Sr18Ge9O5S31 has a wider forbidden gap (3.61 eV) than Sn2SbS2I3 (1.5 eV). BS is characterized by a forbidden gap of 3.1 eV. The forbidden gap of Tl3NbS4 is approximately 2.58 eV. For Y2Ti2O5S2, $E_g$ = 1.9 eV. The valence and conduction bands of Cu2SrGeS4 are separated by around 2.8 eV.